Nb2CS2 is a metal (Eg = 0 eV).

Nb0.6Ru0.4 has a gap of 0 eV. It is a metal.

AlNb2 is a metallic conductor, and has no gap.

Nb2Ru3 is a metal, with no gap.

What is the gap of LiNb0.3Ta0.7O3? It is 4.09 eV.

LiNb0.25Ta0.75O3 is characterized by a gap of 4.18 eV.

Nb2Se3 has a gap of 0 eV. It is a metal.

Take the gap of chromium niobate (CrNbO4) to be 2.39 eV.

What is the gap of Nb3Sn2? It has none, as it is a metal.

The gap of Co2Nb is 0 eV, as it is metallic.